Band-gap energy
- LiAlB14: 1.82 eV
- copper aluminum ditelluride: 2.06 eV
- UAlRh: 0 eV
- Li3AlP2: 2.75 eV
- SrAlGe: 0 eV
- UAu2Al: 0 eV
- Os4Al13: 0 eV
- Zr3Al: 0 eV
- tristrontium aluminate: 6.3 eV
- AlLa3: 0 eV